Ga₄SnS₇
Band gap: 3.1 eV

Sn₃Sb₂
Band gap: 0 eV

SrSn0.8Al0.2O3
Band gap: 4.0 eV

KSnAsS₅
Band gap: 2.11 eV